Hf₃SeS₅ has a 1.73 eV energy gap.

Sr₂V₂Se₃O₁₃'s energy gap is about 2.96 eV.

The conduction band of Li₂HgGeSe₄ lies 2.27 eV above its valence band.

It takes about 2.13 eV to lift an electron across the energy gap of Hg₃AsSe₄I.

Consider KAg₃Se₂, which has an energy gap of 1.0 eV.

Ta₂PdSe₆ is metallic, so its energy gap is 0 eV.

The energy gap of rhodium diselenide (RhSe₂) (0.6 eV) is narrower than that of BaHgGeSe₄ (2.49 eV).

For cupric selenite (CuSeO₃), $E_g$ = 3.9 eV.

How wide is the energy gap in Ag₈SiSe₆? It's 0.97 eV.